Yttrium nickel borocarbide is a metal ($E_g$ = 0 eV). With a gap of approximately 4.4 eV, yttrium orthoniobate (YNbO₄) is a wide-gap material. Y₄Ti(SeO)₄ is characterized by a gap of 0.32 eV. What is the gap of Y₃Os₈B₆? It has none, as it is a metal. The conduction band of Y₂InSbO₇ lies 2.62 eV above its valence band. Take the gap of KY(WO₄)₂ to be 4.3 eV. Yttrium orthovanadate is characterized by a gap of 3.7 eV. YAl₂Si₂ has a gap of 0 eV. It is a metal. It takes 9.3 eV to lift an electron across the gap of xenon (Xe). The gap of zirconium tungstate (ZrW₂O₈) is about 4.0 eV.